With a band gap of 5.56 eV, BaZnBO₃F is an insulator.

Zn0.07Cd0.93S is a semiconductor whose band gap is 2.5 eV.

With a band gap of approximately 2.12 eV, CsZnErTe₃ is a semiconductor.

For ZnTiO₃, E_g = 3.1 eV.

For KZn₂BO₃Cl₂, E_g = 6.39 eV.

MnZnTe₂ is a semiconductor with a band gap of 2.0 eV.

MgZn₃Te₄ (E_g = 2.4 eV) is a semiconductor.

Consider Ag₂ZnGeS₄, which has a band gap of 2.5 eV.

Going from ZnSb to ZnSnP₁₄, the band gap rises from 0.56 eV to 1.6 eV.